HgEuGeSe₄ ($E_g$ = 1.97 eV) is a semiconductor.

It takes around 3.12 eV to lift an electron across the forbidden gap of Ag₂ZrF₂(SeO₃)₂.

Tl₄GeSe₄ has a forbidden gap of around 1.6 eV.

Take the forbidden gap of LaFS0.51Se0.49 to be approximately 2.35 eV.